Table 4. Band-gap energy of some solids
Material	Eg (eV)
table salt	8.7
NaAsS2	2.23
sodium iodide (NaI)	5.9
Cs2NaVCl6	2.64
Na6ZnS4	3.47
Na4SnSe4	2.17